Sr₃SiO has an energy gap of approximately 0.84 eV.

The conduction band of CaMgSi lies 0.26 eV above its valence band.